It takes 2.15 eV to lift an electron across the bandgap of CsCuTeS3.

For CsPbBr2.7Cl0.3, the bandgap is around 2.36 eV.

CsAgSe4 has a 1.63 eV bandgap.

It takes about 2.78 eV to lift an electron across the bandgap of CsGaS3.